Reported measurements

formula	value (experimental) [muB per metal atom]
Mn5Si3 (P63/mcm, polycrystal): Saturation moment per metal atom (average over Mn and Fe) of ferromagnetic MnFe4Si3, with 80% of Mn replaced by Fe (undoped Mn5Si3 is antiferromagnetic)	1.7
Mn2AlB2 (Cmmm, powder, 3 K): Antiferromagnetic component of the canted ordered moment, averaged over the mixed Mn/Fe site, with 77% of the Mn in Mn2AlB2 replaced by Fe	0.54